Sr2Sb2S3O2
Bandgap: 2.44 eV

SrTi(PO4)2
Bandgap: 3.6 eV